Fe3Sc2Si5 has an energy gap of 0 eV. It is a metal. E_g(ScV0.3P0.7O4) = 3.94 eV. ScMo6S8 is a metal (E_g = 0 eV). With an energy gap of approximately 2.8 eV, Sc2S3 is a semiconductor. The energy gap of RhSc is 0 eV, as it is metallic. E_g(CuScO2) = 3.5 eV.